Mg3Sb1.1Bi0.9 has a band gap of 0.24 eV.

It takes approximately 4.9 eV to lift an electron across the band gap of BaZr0.999Bi0.001O3.

Bi(BO2)3 (E_g = 4.55 eV) is a wide-gap material.

BiPt has a band gap of 0 eV. It is a metal.